Reported measurements

Researchers measured LiGaTe2 (I-42d) and found that its highest zone-centre phonon is 340 cm⁻¹. Researchers measured Ba2NiTeO6 (R-3m, powder) and found that its highest zone-centre phonon is 751 cm⁻¹. When GaS (P63/mmc, few layer, 2 layers, 2H (beta)) is measured, the highest zone-centre phonon is 362 cm⁻¹. Researchers measured K2IrCl6 (Fm-3m, powder, cubic, 300 K) and found that its highest zone-centre phonon is 350 cm⁻¹. When Li3AsO4 (Pmn21, powder) is measured, the highest zone-centre phonon is 870 cm⁻¹. Researchers measured GaAs0.531P0.469 (F-43m) and found that its highest zone-centre phonon is 363 cm⁻¹. Researchers measured Rb3V2I9 (P63/mmc, powder) and found that its highest zone-centre phonon is 232 cm⁻¹. When NiS1.55Se0.45 (Pa-3, 312 K) is measured, the highest zone-centre phonon is 468 cm⁻¹. When LiBC (P63/mmc, powder, hexagonal layered, 300 K) is measured, the highest zone-centre phonon is 1170 cm⁻¹. Researchers measured BaF2 (Fm-3m, fluorite, 300 K) and found that its highest zone-centre phonon is 241 cm⁻¹. When Ni3S2 (R32, film) is measured, the highest zone-centre phonon is 350 cm⁻¹. When GaV4S8 (R3m, 10 K) is measured, the highest zone-centre phonon is 456 cm⁻¹. Researchers measured I (Cmce) and found that its highest zone-centre phonon is 190 cm⁻¹. Researchers measured Zn0.982Cr2.006Al0.004O4 (Fd-3m) and found that its highest zone-centre phonon is 688 cm⁻¹. When KCdCO3F (P-6m2, powder) is measured, the highest zone-centre phonon is 1430 cm⁻¹. Researchers measured HfGeTe4 (Cmc21) and found that its highest zone-centre phonon is 229 cm⁻¹.